Values from experiment

composition	value (measured) [ratio to ambient volume]
ThO2 (Fm-3m, powder): Relative cell volume V/V0 of the fluorite phase under 3.71 GPa at room temperature (below 1: smaller than at ambient pressure)	0.9812
ThO2 (Fm-3m, powder): Relative cell volume V/V0 of the fluorite phase under 2.51 GPa at room temperature (below 1: smaller than at ambient pressure)	0.9876